Table 9. Bandgap of some solids
Material	$E_g$ (eV)
CuGa3Se5	1.82
Cu1.96Zn0.99Ge0.28Si0.74Se4	1.86
MgCu2O3	1.0
BaCu3InS4	2.02
SrCuO2	1.42
copper(II) metaborate (CuB2O4)	4.0
Cu6Sn5	0
Ba(CuSe)2	1.63
Sr2GaO3CuSe	1.86
CuTe2Cl	1.2